The band-gap energy is 1.95 eV for Ag₆PS₅Br, 2.05 eV for AgIn0.95Sn0.05O2, 0.6 eV for AgBiSe₂ and 2.28 eV for Cd₂GaAgS₄.